According to lab measurements, Fe2MoB4 (Immm, polycrystal, load 9.8 N) has a Vickers hardness of 14.5 GPa.
According to lab measurements, SrDyCuS3 (Pnma, polycrystal) has a Vickers hardness of 2.7 GPa.
In the laboratory, B (R-3m, polycrystal) shows a Vickers hardness of 38 GPa.
According to lab measurements, AgHgAsS3 (Cc, load 0.245 N) has a Vickers hardness of 1.13 GPa.
In the laboratory, LiF (Fm-3m) shows a Vickers hardness of 1 GPa.
In the laboratory, Fe2O3 (R-3c, load 0.98 N) shows a Vickers hardness of 9.32 GPa.
In the laboratory, Ti2SnC (P63/mmc) shows a Vickers hardness of 3.5 GPa.
According to lab measurements, Mo5Si3 (I4/mcm) has a Vickers hardness of 11.48 GPa.
According to lab measurements, UPt3 (P63/mmc, polycrystal) has a Vickers hardness of 3.97 GPa.
In the laboratory, Ni0.908Cu0.092Al0.998 (Pm-3m, load 0.49 N) shows a Vickers hardness of 3.59 GPa.
According to lab measurements, As4S5 (P21/m, load 0.078 N) has a Vickers hardness of 0.647 GPa.
According to lab measurements, CuFeS2 (I-42d, load 0.98 N) has a Vickers hardness of 1.83 GPa.
According to lab measurements, ScRh3C (Pm-3m) has a Vickers hardness of 4.5 GPa.
According to lab measurements, Pu (P21/m, polycrystal, load 0.245 N) has a Vickers hardness of 2.79 GPa.
According to lab measurements, Y4Al2O9 (P21/c, polycrystal) has a Vickers hardness of 11 GPa.
According to lab measurements, WB2 (P63/mmc) has a Vickers hardness of 22.2 GPa.